Band gap
- Ba0.5Sr0.5Nb2O6: 3.4 eV
- BaGa2SiSe6: 2.88 eV
- Ba2V2O7: 3.09 eV
- BaTi2O5: 3.4 eV